When C12H12Cl4N2Pt (P-1, 173 K) is measured, the unit cell is 11.68 Å³ per atom.
Researchers measured Mn2Ga (I4/mmm, powder, 300 K) and found that its unit cell is a = 3.905 Å, c = 7.193 Å.
Researchers measured C9H8O (P-1, 293 K) and found that its unit cell is 9.74 Å³ per atom.
When Ca9Mn4Bi9 (Pbam, 90 K) is measured, the unit cell is a = 12.499 Å, b = 22.367 Å, c = 4.706 Å, 29.90 Å³ per atom.